For LaRu4Sb12, the gap is zero.

Take the gap of Cs3Sb0.48Bi1.52Cl9 to be around 2.88 eV.

The conduction band of Cs3Sb0.26Bi1.74Cl9 lies 2.95 eV above its valence band.

NaSb is a semiconductor whose gap is 0.82 eV.

The gap is 1.0 eV in Na2KSb, against 0.3 eV in RuSb2.

Ba2ScSbO6 has a 4.2 eV gap.

CoSb2 is a narrow-gap material whose gap is 0.17 eV.

Gd2InSbO7 is a semiconductor. Its gap is approximately 2.9 eV.

Pb5Sb4S11 (Eg = 1.32 eV) is a semiconductor.